What is the bandgap of Mn3Si? It has none, as it is a metal.

Cs2MnP2Se6 is a semiconductor whose bandgap is around 2.19 eV.

What is the bandgap of ErMn6Sn6? It has none, as it is a metal.

MnCN2 and MnO have bandgaps of 3.4 and 3.6 eV, respectively.

Y2NiMnO6 is a semiconductor whose bandgap is approximately 1.68 eV.

BaMn2As2 has a bandgap of approximately 0.86 eV.

With a bandgap of 3.39 eV, SrMnGe2O6 is a wide-gap material.

Mn3B4 is metallic, so its bandgap is 0 eV.

For Ag2MnSnS4, E_g = 2.0 eV.